K(NiS)2 has a bandgap of 0 eV. It is a metal. CsSbS6 is a semiconductor whose bandgap is 2.25 eV. Calcium gallium sulfide (CaGa2S4) is a wide-gap material whose bandgap is 4.2 eV. SbI3(S8)3 has a 2.52 eV bandgap.